What is the band gap of Nb3Pt? It has none, as it is a metal. How wide is the band gap in cesium hexaiodoplatinate(IV)? It's approximately 1.3 eV. For PtTh, the band gap is zero. CePt3Si has a band gap of 0 eV. It is a metal. Platinum has a band gap of 0 eV. It is a metal. Platinum manganese is a metal, with no band gap.